C4H8N2O3's band gap is 4.95 eV. W2C is metallic, so its band gap is 0 eV.